CoSc has a band gap of 0 eV. It is a metal.

Sc(IO3)3 (Eg = 4.52 eV) is a wide-gap material.

ScVO4 is known to have a band gap of approximately 3.49 eV.

Sr3Sc2Cu2Se2O5 has a 2.9 eV band gap.

The band gap of Sc2Se3 is approximately 2.13 eV.

The conduction band of Lu0.5Sc0.5FeO3 lies approximately 1.75 eV above its valence band.